NbTe2 is metallic, so its band gap is 0 eV.

NaSbTe2 is a narrow-gap material. Its band gap is 0.47 eV.

The band gap of ZnSe0.5Te0.5 is 2.3 eV.

Sm2Te3 exhibits a band gap of 0.7 eV.

The band gap in CdTe amounts to 1.48 eV.

It takes approximately 1.2 eV to lift an electron across the band gap of CuTe2I.